Measured properties

In the laboratory, CdS (P63mc, film) shows a unit cell of c = 6.74 Å.
In the laboratory, NiAsRh (P4/nmm, powder) shows a unit cell of a = 3.55 Å, c = 6.157 Å.
According to lab measurements, K2SO4 (Pnma, 200 K) has a unit cell of a = 7.451 Å, b = 5.75 Å, c = 10.04 Å, 15.36 Å³ per atom.
In the laboratory, CsIO3 (Pm-3m) shows a unit cell of a = 4.662 Å, 20.27 Å³ per atom.
In the laboratory, BeI2 (I41/acd) shows a unit cell of a = 12.19 Å, c = 21.325 Å, 33.01 Å³ per atom.
In the laboratory, TiGePt (F-43m, powder) shows a unit cell of a = 5.935 Å.
According to lab measurements, Li2Nd2Ge3 (Cmcm, 200 K) has a unit cell of a = 4.422 Å, b = 18.658 Å, c = 6.891 Å, 20.30 Å³ per atom.
In the laboratory, PrO2 (Fm-3m) shows a unit cell of a = 5.394 Å, 13.08 Å³ per atom.
According to lab measurements, HfNi (Cmcm) has a unit cell of a = 3.22 Å, b = 9.82 Å, c = 4.12 Å.
According to lab measurements, Pd0.862Ta0.138 (Fm-3m) has a unit cell of a = 3.903 Å.
According to lab measurements, Sb2Te3 (R-3m) has a unit cell of a = 4.271 Å, c = 30.459 Å.
In the laboratory, CuH3C6N4 (Pbca, 100 K) shows a unit cell of a = 8.145 Å, b = 14.585 Å, c = 12.98 Å, 13.77 Å³ per atom.